With a bandgap of 3.17 eV, Sr2ScO3CuS is a wide-gap material.

ScCuCa0.05O2 is characterized by a bandgap of around 3.93 eV.

CdSc2S4 is known to have a bandgap of about 2.3 eV.

Another example is BaScCuS3, with a bandgap of about 2.06 eV.

Sc3CoC4 is metallic, so its bandgap is 0 eV.

B2OsSc is a metal (Eg = 0 eV).

ScAu is a metal, with no bandgap.

The conduction band of praseodymium scandium oxide (PrScO3) lies approximately 4.74 eV above its valence band.

Co2Sc is a metal (Eg = 0 eV).

NiSc2 has a bandgap of 0 eV. It is a metal.